Some typical values of the bandgap are 3.6 eV for SrSi6N8, 1.8 eV for Bi2O2NCN, 3.8 eV for C8H6Cl2N2, 1.75 eV for tricopper nitride (Cu3N), 1.8 eV for hafnium(IV) nitride (Hf3N4), 2.8 eV for CaMg1.42Zn0.58N2, 5.1 eV for C4H10N2O4, 3.05 eV for Zn0.9Ge0.9Ga0.2N2, 1.6 eV for lutetium nitride and 3.27 eV for CdHgC4(SN)4.